Table 5. Band gap of some solids
Material	$E_g$ (eV)
CdSiO3	5.1
HoNbO4	4.93
CaMnGe2O6	3.44
CuSeO3	3.9
WO3	2.7
SmNbO4	4.95